For Ho2O3, Eg = 5.3 eV. The band gap of Bi12GeO20 (3.25 eV) is narrower than that of CaTa2O6 (4.0 eV). The conduction band of Sr2Mg(BO3)2 lies approximately 7.21 eV above its valence band. AgRhO2 is a semiconductor. Its band gap is about 1.7 eV. It takes 2.1 eV to lift an electron across the band gap of YbFeO3.